Reported measurements

compound, source, value [eV]
"CdF2 (Fm-3m): Binding energy of the shallow, hydrogen-like donor state of dilute In (In3+ plus a bound electron) in semiconducting CdF2, counted downward from the conduction-band bottom", lab-measured, 0.1
"V (Im-3m): Formation enthalpy of one vacancy in bcc vanadium, from vacancies in thermal equilibrium at high temperature (uncertainty 0.2 eV); positive means it costs energy to form the vacancy", lab-measured, 2.1